Laboratory data

- LiGaO2 (Pna21, powder, along b, 293 to 1423 K): linear thermal expansion coefficient (lab-measured) 21.1 10⁻⁶/K
- Pu (P21/m, polycrystal, 298 K): linear thermal expansion coefficient (lab-measured) 46.7 10⁻⁶/K
- MgCoSiO4 (Pnma, along a, 295 to 1273 K): linear thermal expansion coefficient (lab-measured) 12.5 10⁻⁶/K
- CaCO3 (Pnma, powder, along c, 298 to 750 K): linear thermal expansion coefficient (lab-measured) 21.2 10⁻⁶/K
- BaRuO3 (R-3m, 9-layer polytype, powder, in the basal plane, 323 to 873 K): linear thermal expansion coefficient (lab-measured) 16.4 10⁻⁶/K
- MgH18SeO13 (P21/c, powder, 250 K): linear thermal expansion coefficient (lab-measured) 36.7 10⁻⁶/K
- Zr2Co0.248Ni0.752 (I4/mcm, in the basal plane, 303 to 573 K): linear thermal expansion coefficient (lab-measured) 14.4 10⁻⁶/K
- CaTiO3 (Pnma, powder, along c, 298 to 1473 K): linear thermal expansion coefficient (lab-measured) 16.55 10⁻⁶/K
- Al2SiO5 (Pnnm, powder, along a, 300 to 1273 K): linear thermal expansion coefficient (lab-measured) 13 10⁻⁶/K
- Bi6Te2O15 (Pnma, powder, orthorhombic pingguite, along b, 298 K): linear thermal expansion coefficient (lab-measured) 7.7 10⁻⁶/K
- AlN (P63mc, in the basal plane, 293 to 1073 K): linear thermal expansion coefficient (lab-measured) 5.3 10⁻⁶/K
- Be2PN3 (Cmc21, powder, along c, 323 to 1173 K): linear thermal expansion coefficient (lab-measured) 5.5 10⁻⁶/K
- Na2Ni2TeO6 (P63/mcm, powder, hexagonal layered, honeycomb Ni/Te oxide layers, along c, 300 to 725 K): linear thermal expansion coefficient (lab-measured) 38.58 10⁻⁶/K
- PdSn4 (Ccce, along c, 298 K): linear thermal expansion coefficient (lab-measured) 12.81 10⁻⁶/K
- MnO (Fm-3m, 295 K): linear thermal expansion coefficient (lab-measured) 11.5 10⁻⁶/K
- Si3N4 (P31c, powder, 293 to 1273 K): linear thermal expansion coefficient (lab-measured) 2.92 10⁻⁶/K
- MoSe2 (P63/mmc, in the basal plane, 293 to 1073 K): linear thermal expansion coefficient (lab-measured) 7.2 10⁻⁶/K
- GaAs (F-43m, zincblende, 295 to 403 K): linear thermal expansion coefficient (lab-measured) 5.71 10⁻⁶/K
- Nd0.01Yb0.99VO4 (I41/amd, along c, 295 K): linear thermal expansion coefficient (lab-measured) 8.7 10⁻⁶/K
- BaRuO3 (P63/mmc, 6-layer polytype, powder, in the basal plane, 323 to 873 K): linear thermal expansion coefficient (lab-measured) 14.4 10⁻⁶/K
- Sc (P63/mmc, in the basal plane, 295 K): linear thermal expansion coefficient (lab-measured) 7.6 10⁻⁶/K
- Pt0.899Ir0.101 (Fm-3m, 293.15 K): linear thermal expansion coefficient (lab-measured) 8.69 10⁻⁶/K
- YCrO3 (Pnma, ceramic, orthorhombic perovskite (GdFeO3 type), (Pnma setting, along c, 300 to 900 K): linear thermal expansion coefficient (lab-measured) 7.92 10⁻⁶/K
- CaCrO4 (I41/amd, powder, along c, 298 to 848 K): linear thermal expansion coefficient (lab-measured) 20.6 10⁻⁶/K